Cr₃Os
Band gap: 0 eV

CuCr₂Se₄
Band gap: 0 eV

BaCrO₄
Band gap: 2.63 eV

CrTe
Band gap: 0 eV

CrVO₄
Band gap: 2.6 eV

HgCr₂S₄
Band gap: 1.4 eV

CrSb
Band gap: 0 eV

Bi₂CrO₆
Band gap: 2.05 eV

Cr₂O₃
Band gap: 3.4 eV

LaCrO₃
Band gap: 3.21 eV